The accepted value for the band gap of KSbP2S6 is around 2.9 eV.

How wide is the band gap in K2SnAs2S6? It's about 1.89 eV.

K3Li2Nb5O15 is a wide-gap material whose band gap is 3.2 eV.

How wide is the band gap in K2La2Ti3O10? It's 3.6 eV.

The valence and conduction bands of KCeSe4 are separated by approximately 1.59 eV.

With a band gap of 2.3 eV, K4Ce2Ta10O30 is a semiconductor.